The accepted value for the band gap of CuNbN2 is about 1.3 eV.

CuRhO2 exhibits a band gap of approximately 1.9 eV.

The band gap of Eu2CuO4 is approximately 1.7 eV.

For Cu0.75Ag0.2InTe2, Eg = 0.93 eV.

What is the band gap of CuI? It is 3.0 eV.

The valence and conduction bands of Cu2CeSe3 are separated by 0.22 eV.